Experimental results

According to lab measurements, Li3PO4 (Pmn21, at 589 nm, middle principal value) has a refractive index of 1.557.
According to lab measurements, TeO2 (P41212, at 589 nm, in the basal plane) has a refractive index of 2.27.
According to lab measurements, Ni0.98Mg0.86Fe0.16C2O6 (R-3c, at 589 nm, along c) has a refractive index of 1.61.
According to lab measurements, GaN (F-43m, film, at 1550 nm) has a refractive index of 2.25.
In the laboratory, CaSi2(BO4)2 (Pnma, at 589 nm, least principal value) shows a refractive index of 1.63.
In the laboratory, MgCl2(H2O)6 (C2/m, at 589 nm, middle principal value) shows a refractive index of 1.505.
In the laboratory, SiC (P63mc, 4-layer polytype, at 691 nm, in the basal plane, 300 K) shows a refractive index of 2.6335.
In the laboratory, K2SO4 (Pnma, powder, at 589 nm, greatest principal value) shows a refractive index of 1.498.
According to lab measurements, AlPO4 (P3121, at 2000 nm, along c) has a refractive index of 1.5116.
According to lab measurements, RbCoCl3 (P63/mmc, at 589 nm, in the basal plane) has a refractive index of 1.668.
According to lab measurements, CaF2 (Fm-3m, at 193.39 nm, fluorite, 293.15 K) has a refractive index of 1.5019.
In the laboratory, MgWO4 (P2/c, at 633 nm, least principal value) shows a refractive index of 1.988.
According to lab measurements, TlGaSe2 (C2/c, at 700 nm, in the basal plane, 300 K) has a refractive index of 2.91.
According to lab measurements, CuGa0.95In0.05Se2 (I-42d, at 827 nm, in the basal plane) has a refractive index of 2.942.
In the laboratory, Al0.36Ga1.64O3 (R-3c, along c) shows a refractive index of 1.897.
In the laboratory, Ca0.405Sr0.336Ba0.259F2 (Fm-3m, at 633 nm) shows a refractive index of 1.4497.